Experiment gives Ge (Fd-3m, 300 K) a thermal conductivity of the isotopically enriched crystal of 67 W/(m K).